It takes around 7.42 eV to lift an electron across the band gap of CsB3O5. Consider WO3, which has a band gap of around 2.7 eV. BiO2 has a band gap of around 2.0 eV. Fe2Mo3O8 has a 1.0 eV band gap.